| Material | E_g (eV) |
|---|---|
| V3Re7 | 0 |
| LaVSb3 | 0 |
| pentavanadium trisilicide | 0 |
| thallium vanadium sulfide (Tl3VS4) | 1.8 |
| Pb5(VO4)3Cl | 2.99 |
| V3AsN | 0 |